BiBr3 (P21/c) | experimental | unit cell a = 6.76 Å, b = 9.85 Å, c = 8.43 Å
NaWF6 (Fm-3m, powder) | experimental | unit cell a = 8.18 Å
LiScP2S6 (C2/c) | experimental | unit cell a = 6.93 Å, b = 10.75 Å, c = 11.69 Å
ZrAs (P63/mmc, powder) | experimental | unit cell a = 3.8 Å
GaAgO2 (Pna21, 293 K) | experimental | unit cell a = 5.56 Å, b = 7.15 Å, c = 5.47 Å, 13.6 Å³ per atom
LiTaO3 (R3c, powder, ferroelectric R3c, hexagonal setting, 300 K) | experimental | unit cell a = 5.15 Å, c = 13.78 Å
CaV2O4 (Pnma) | experimental | unit cell a = 9.2 Å, b = 3.01 Å, c = 10.66 Å, 10.5 Å³ per atom
Y2HfS5 (Pnma) | experimental | unit cell a = 11.46 Å, b = 7.72 Å, c = 7.22 Å, 20.0 Å³ per atom
TiNi (P21/m) | experimental | unit cell 13.7 Å³ per atom
CaCuSb (P63/mmc, powder) | experimental | unit cell a = 4.45 Å, c = 8.13 Å
CaGe0.4Si0.6O3 (P-1) | experimental | unit cell a = 7.98 Å, b = 7.38 Å, c = 7.13 Å
Cu2FeAl (Fm-3m, polycrystal) | experimental | unit cell a = 5.91 Å